Consider KPbBiSe₃, which has a band gap of 0.58 eV. How wide is the band gap in Pb₇S₂Br₁₀? It's 2.0 eV. The band gap of PbSnS₂ is 1.05 eV. The band gap in PbTe0.6Se0.35S0.05 amounts to 0.31 eV. The valence and conduction bands of Pb₄(BO₃)₂SO₄ are separated by about 3.65 eV. AuPb₂ is a metal, with no band gap. For Pb₉Sb₈S₂₁, $E_g$ = 1.5 eV. Cs₄PbI₆ possesses a band gap of about 3.38 eV. How wide is the band gap in CsPbBr0.6Cl2.4? It's 2.79 eV. Cs₄PbCl₆ has a 4.37 eV band gap.